## Cu2CdGeS3.2Se0.8 (Pmn21, quantum-efficiency edge, 295 K)
Experimental results
band gap: 1.88 eV

## TiO2 (P42/mnm, nanostructure, rutile, UV-Vis diffuse reflectance)
Experimental results
band gap: 3.02 eV

## BiOBr0.375I0.625 (P4/nmm, diffuse-reflectance absorption edge)
Experimental results
band gap: 1.76 eV

## ZnW0.6Mo0.4O4 (P2/c, optical absorption edge)
Experimental results
band gap: 3.18 eV

## KInSe2 (C2/c, film, UV/visible spectroscopy)
Experimental results
band gap: 2.71 eV

## CdSiP2 (I-42d, chalcopyrite, optical absorption edge, 300 K)
Experimental results
band gap: 2.34 eV

## ZnOP0.001 (P63mc, nanostructure, diffuse reflectance)
Experimental results
band gap: 3.18 eV

## HfTe5 (Cmcm, Arrhenius fit of resistivity)
Experimental results
band gap: 0.03 eV

## MoSe2 (P63/mmc, monolayer, single layer, scanning tunnelling spectroscopy)
Experimental results
band gap: 2.15 eV

## Sb2O3 (Fd-3m, film, 40 nm, optical absorption edge)
Experimental results
band gap: 3.95 eV

## Hg3S2Cl2 (Pm-3n, powder, diffuse reflectance, 295 K)
Experimental results
band gap: 2.56 eV

## MnTe (P63mc, film, 100 nm, Tauc plot from transmittance and reflectance)
Experimental results
band gap: 2.5 eV